The conduction band of NaSbS2 lies 1.73 eV above its valence band. NdOs4Sb12 has a bandgap of 0 eV. It is a metal. What is the bandgap of Sr3AlSb3? It is 0.7 eV. ZnSb is known to have a bandgap of around 0.56 eV. SbSeI (E_g = 1.7 eV) is a semiconductor. The valence and conduction bands of Sr2Sb2S3O2 are separated by around 2.44 eV.